Some typical values of the band-gap energy are 3.5 eV for CsTi0.5W1.5O6 and 2.06 eV for strontium iron niobate.